Table 6. Band-gap energy of some solids
Material	$E_g$ (eV)
caesium cadmium bromide (CsCdBr3)	4.1
CsBiGeS4	2.28
CsSn0.28Ge0.72Br3	2.3
Cs4CuSb2Cl12	1.0
Cs3Cu2I5	3.8
CsSbS6	2.25